Zn₂InGaO₅
Bandgap: 3.23 eV

Ta0.5Hf0.5N0.5O1.5
Bandgap: 2.27 eV

Eu₄O₄Se₃
Bandgap: 1.26 eV

SrY₂O₄
Bandgap: 6.1 eV